For ThIr, the band gap is zero.

The band gap of trithorium tetraphosphide is 0.43 eV.

SeTh has no band gap: it is a metal.

C2CoTh is a metal (Eg = 0 eV).

For ThTl3, the band gap is zero.

What is the band gap of ThNiAsN? It has none, as it is a metal.

Ba2ThCu2S5 is known to have a band gap of 1.86 eV.

Thorium(IV) nitride (Th3N4) exhibits a band gap of around 1.7 eV.

Thorium nitride chloride (ThNCl) has a band gap of 3.79 eV.

What is the band gap of Pb3Th? It has none, as it is a metal.